composition & method & thermal conductivity [W/(m K)] \\
\hline
GaN (P63mc, film, 1070 nm, 295 K) & experiment & 220 \\
AgCl (Fm-3m, 300 K) & experiment & 1 \\
Bi2SeS2 (Pnma, polycrystal, 99% dense, subtracted, 295 K) & experiment & 0.87 \\
Nd3Ga5O12 (Ia-3d, 298 K) & experiment & 7.62 \\
Ca2.88Fe0.09Mn0.03Al2Si3O12 (Ia-3d, 295 K) & experiment & 7.2 \\
InSb (F-43m, polycrystal, subtracted, 300 K) & experiment & 17.5 \\
Zn0.72Be0.06Mg0.22Se (F-43m, 295 K) & experiment & 3.962 \\
ThO2 (Fm-3m, 300 K) & experiment & 14 \\
Fe2NiO4 (Fd-3m, polycrystal, 93.3% dense, 300 K) & experiment & 12.3 \\
Bi2Te3 (R-3m, in the basal plane, subtracted, 300 K) & experiment & 1.37 \\
TaAlRu2 (Fm-3m, polycrystal, 295 K) & experiment & 6.7 \\
Ge3Pb5O11 (P3, 300 K) & experiment & 0.75 \\